LiVO3's band gap is about 3.1 eV.

VC0.5 has no band gap: it is a metal.

For Zn3V2TeO10, Eg = 2.96 eV.

VS4 possesses a band gap of around 1.0 eV.

Ti0.995V0.005O2 is characterized by a band gap of 3.21 eV.

Ti0.9532V0.0468O2 is known to have a band gap of approximately 3.12 eV.